composition, source, elastic constant C55 [GPa]
MgSiO3 (Pnma), experimental, 147
Ba2YCu3O7 (Pmmm), experimental, 37